Bandgap
- CdAl2S4: 4.2 eV
- K2Au4CdS4: 2.79 eV
- CdIn2Se4 (α): 1.51 eV
- Cd0.99Be0.01Te: 1.53 eV
- CdDy2S4: 2.5 eV
- LaCd3P3: 0.73 eV
- Cd0.2595Hg0.7405Te: 0.16 eV
- SrCdGeSe4: 1.9 eV
- CdSb: 0.45 eV
- CdYb2S4: 2.5 eV